- CeO2 (Fm-3m, polycrystal): Slope of the average cation-anion distance (sqrt(3)/4 times the cubic lattice constant) with Lu content in Ce(1-x)Lu(x)O(2-x/2), from 0 to 17% Lu; negative means that Lu, with its compensating oxygen vacancies, contracts the lattice: value (measured) -0.45 1e-3 A per % of Ce replaced by Lu